composition & method & static permittivity \\
\hline
TbFeO3 (Pnma, orthorhombic perovskite, along b, 300 K) & experiment & 23 \\
Fe2Mo3O8 (P63mc, roughly, along c, below about 60 K, by dielectric measurement) & experiment & 15 \\
CaNb2O6 (Pbcn, nanostructure) & experiment & 16 \\
LaTaO4 (P21/c, ceramic, monoclinic P21/c, 300 K) & experiment & 21 \\
BaTa2Bi2O9 (I4/mmm, polycrystal, 295 K) & experiment & 389 \\
CoO (Fm-3m, rocksalt, paramagnetic, 300 K) & experiment & 14 \\
Ba3V2O8 (R-3m, polycrystal) & experiment & 16 \\
Ca4YB3O10 (Cm, along b) & experiment & 12 \\
BaTiO3 (P4mm, in the basal plane) & experiment & 4100 \\
TeO2 (P41212, alpha-TeO2 (paratellurite), in the basal plane) & experiment & 23 \\